Ti0.96Cu0.04O2 has a band gap of approximately 3.06 eV. TiRh₃ has no band gap: it is a metal. The valence and conduction bands of Zr0.2Ti0.8S3 are separated by approximately 1.19 eV. What is the band gap of Sr₂TiO₄? It is approximately 3.52 eV.